Consider zinc arsenide (Zn3As2), which has an energy gap of around 0.93 eV. ZrRuAs has no energy gap: it is a metal. AgCdAsS3 has a 2.2 eV energy gap. The valence and conduction bands of iridium diarsenide are separated by around 1.0 eV.